What is the forbidden gap of trilithium nitride? It is 2.2 eV.

How wide is the forbidden gap in lithium zinc phosphide (LiZnP)? It's 2.04 eV.

The conduction band of lithium bromide (LiBr) lies 7.6 eV above its valence band.

CaLiAu has a forbidden gap of 0 eV. It is a metal.

The accepted value for the forbidden gap of Li0.2Zn0.8Ge1.2Ga0.8N3 is about 3.16 eV.

Consider lithium tantalate (LiTaO₃), which has a forbidden gap of 4.7 eV.